The bandgap is 3.94 eV for Ca3Ti2O7, 10.86 eV for KCaF3, 0 eV for Ca3Pd4Bi8 and 1.1 eV for Ca6Sb0.94Bi1.06N2.